The bandgap is 0 eV for plutonium beryllide (PuBe₁₃), 0 eV for PuGa₃, 0 eV for PuPt₃, 0.24 eV for plutonium monosulfide, 0 eV for CaRbFe₄As₄ and 2.07 eV for RbSnAsS₅.